BaZr0.96Fe0.04O3 is a wide-gap material. Its forbidden gap is about 3.4 eV. BaZr0.9999Bi0.0001O3 has a forbidden gap of around 4.9 eV. Zirconium is a metal (E_g = 0 eV). The forbidden gap of BaHf0.176Zr0.824S3 is 1.88 eV.